The bandgap of MnCN₂ is 3.4 eV. What is the bandgap of CaTaO₂N? It is about 2.4 eV.